Band gap
- Sr2ScO3CuS: 3.17 eV
- SrTmCuS3: 2.57 eV
- Sr2SnS5: 2.38 eV
- Sr3.00N0.97O0.050Bi1.060: 0.89 eV
- SrGe2O3S2: 3.73 eV
- Ba0.35Sr0.65Si2: 1.15 eV
- SrSn(PO4)2: 3.76 eV
- Sr0.97La0.03TiO3: 3.12 eV
- Sr2WO5: 4.0 eV
- Cu2SrGeS4: 2.8 eV